Measured properties

In the laboratory, Ba4Fe2S4I5 (I4/m, 153 K) shows a unit cell of a = 13.758 Å, c = 5.126 Å, 32.34 Å³ per atom.

According to lab measurements, ErNiBi (F-43m, polycrystal) has a unit cell of a = 6.386 Å.

According to lab measurements, ZrS2 (P-3m1, 1T layered) has a unit cell of c = 5.817 Å.

According to lab measurements, BaMoO4 (I41/a, powder, scheelite) has a unit cell of a = 5.58 Å, c = 12.82 Å.

In the laboratory, Pb0.65Sn0.35Te (Fm-3m) shows a unit cell of a = 6.4 Å.

According to lab measurements, La4MnCu6S10 (P-1) has a unit cell of 19.36 Å³ per atom.

According to lab measurements, H12PbC4Br4N2 (P21/c, 250 K) has a unit cell of 13.53 Å³ per atom.

In the laboratory, LuH2ClO2 (P21/m, 140 K) shows a unit cell of 11.46 Å³ per atom.

According to lab measurements, TbRhIn5 (P4/mmm) has a unit cell of a = 4.599 Å, c = 7.42 Å.

In the laboratory, Fe3Co (Im-3m, 34 nm) shows a unit cell of a = 2.862 Å.

In the laboratory, SmZn12 (I4/mmm) shows a unit cell of a = 8.927 Å, c = 5.215 Å, 15.98 Å³ per atom.

In the laboratory, TbPd2Pb (Fm-3m) shows a unit cell of a = 6.79 Å.

According to lab measurements, CsHS2O7 (P-1) has a unit cell of a = 5.376 Å, b = 7.847 Å, c = 8.679 Å.

In the laboratory, C17H13F3O5S (P-1, 273 K) shows a unit cell of 10.85 Å³ per atom.

According to lab measurements, ZrO2 (P21/c) has a unit cell of 11.88 Å³ per atom.

According to lab measurements, C3H3O2 (P21/m, 293 K) has a unit cell of 9.47 Å³ per atom.

According to lab measurements, PbZr0.65Ti0.35O3 (R3c, 300 K) has a unit cell of a = 5.778 Å, c = 14.269 Å.

According to lab measurements, C10H10Cl2HgN6O2 (P-1, 298 K) has a unit cell of 11.54 Å³ per atom.

According to lab measurements, Mn2Ga2S5 (P-3m1, 293 K) has a unit cell of a = 3.717 Å, c = 15.224 Å.

In the laboratory, CoRu (P63/mmc) shows a unit cell of a = 2.6 Å, c = 4.165 Å.

In the laboratory, Ba4LiGa5Se12 (P-421c, 93 K) shows a unit cell of a = 13.591 Å, c = 6.515 Å, 27.35 Å³ per atom.

In the laboratory, TiS2 (P-3m1, powder) shows a unit cell of a = 3.411 Å.

According to lab measurements, PbF2 (Pnma) has a unit cell of a = 6.44 Å, b = 3.899 Å, c = 7.651 Å, 16.01 Å³ per atom.

In the laboratory, MgH20S2N2O14 (P21/c) shows a unit cell of 9.06 Å³ per atom.

In the laboratory, C11H11Cl2NO5 (P21/c, 180 K) shows a unit cell of a = 9.411 Å, b = 8.069 Å, c = 18.103 Å.

According to lab measurements, Zr1.8Nb0.2Al0.6Sn0.4C (P63/mmc) has a unit cell of a = 3.316 Å, c = 14.518 Å.

In the laboratory, Mn3IrN (Pm-3m) shows a unit cell of a = 3.913 Å, 11.98 Å³ per atom.

According to lab measurements, LuN (Fm-3m, powder) has a unit cell of a = 4.76 Å.

According to lab measurements, MnH10S2N4O8 (P-1, 120 K) has a unit cell of 8.91 Å³ per atom.

According to lab measurements, Zr0.8868Sc0.1132O1.9434 (P42/nmc, nanostructure) has a unit cell of c = 5.121 Å.

In the laboratory, C5H13O4N3S (P-1, 293 K) shows a unit cell of 9.61 Å³ per atom.

In the laboratory, TbMnSi (P4/nmm, powder) shows a unit cell of a = 4.007 Å, c = 7.132 Å.